GdV2BiO8 is a semiconductor whose bandgap is approximately 2.6 eV.

Si4Al2O2N6 is known to have a bandgap of approximately 6.2 eV.

It takes 4.3 eV to lift an electron across the bandgap of Eu2O3.

For Ba2WO5, the bandgap is approximately 3.9 eV.

Ba3In2Ag2Se2O5 is known to have a bandgap of about 1.44 eV.

Consider BaTeH2(OF2)2, which has a bandgap of around 5.9 eV.